{"formula": "U3O8 (Amm2, alpha, orthorhombic, C2mm setting, 300 K)", "source": "experimental", "unit cell": "a = 6.715 Å, b = 11.96 Å, c = 4.15 Å"}
{"formula": "TlClO4 (Pnma)", "source": "experimental", "unit cell": "a = 9.304 Å, b = 5.845 Å, c = 7.51 Å, 17.02 Å³ per atom"}
{"formula": "YTc2 (P63/mmc)", "source": "experimental", "unit cell": "a = 5.373 Å, c = 8.847 Å, 18.43 Å³ per atom"}
{"formula": "LaAuSn (P63mc, LiGaGe-type hexagonal, 296 K)", "source": "experimental", "unit cell": "a = 4.738 Å, c = 7.863 Å"}